Pb19As26S58 possesses a bandgap of approximately 1.59 eV.

The conduction band of Cu0.59Ga0.575Ge0.42S2 lies approximately 2.41 eV above its valence band.